Values from experiment

compound, source, value [K]
"NiS2 (Pa-3, powder): Antiferromagnetic ordering (Neel) temperature, approximate, of NiS2 with 5% of the Ni replaced by Co; raised from 39.7 K in undoped NiS2, whose transition persists weakly alongside it", measured, 100